Values from experiment

Researchers measured C11H14O3 (P1, 293 K) and found that its unit cell is 8.74 Å³ per atom.